The valence and conduction bands of Cu2GeS0.6Se2.4 are separated by 1.07 eV. Another example is NdCuO₂, with a forbidden gap of 3.14 eV.